CsTaGeS5
Gap: 1.99 eV

KTa0.5Nb0.5O3
Gap: 3.6 eV

ditantalum silicide (Ta2Si)
Gap: 0 eV

Ag2Ta4O11
Gap: 3.9 eV

Ta2Al
Gap: 0 eV

sodium metatantalate (NaTaO3)
Gap: 4.0 eV